Experimental results

composition & method & value [% of Ta replaced by Mo] \\
\hline
TaSe2 (P63/mmc, 3-layer polytype, powder): Share of Ta replaced by Mo at which TaSe2 is found to form the 3R polytype (R3m) instead of 2H; 3R samples were made from 10% to 20% Mo & experiment & 10 \\